Cu2WO4 is characterized by a band gap of 1.97 eV. W3Os is metallic, so its band gap is 0 eV. The conduction band of Ca3WO6 lies around 3.6 eV above its valence band. W is a metal (Eg = 0 eV). Pb2WO5 (C2/m) has a wider band gap (3.9 eV) than CsNbWO6 (3.5 eV). KGd(WO4)2's band gap is around 4.3 eV. For CsIn0.33W1.67O6, Eg = 3.5 eV. What is the band gap of RuW? It has none, as it is a metal. The band gap in Mo0.91W0.09Te2 amounts to approximately 0.98 eV.